RbWTaO6
Band gap: 3.8 eV

K4Ce2Ta10O30
Band gap: 2.3 eV

PbTa4O11
Band gap: 3.8 eV

PbS3Ta
Band gap: 0 eV

TaGe2
Band gap: 0 eV

Sr4Ta2O9
Band gap: 4.81 eV